Band-gap energy
- Mg3Sb1.1Bi0.9: 0.24 eV
- Cu₂MgSnS₄: 1.6 eV
- Sr₂MgWO₆: 3.6 eV
- Mg₃(VO₄)₂: 3.85 eV
- LiMgN: 3.3 eV
- MgGeP₂: 2.0 eV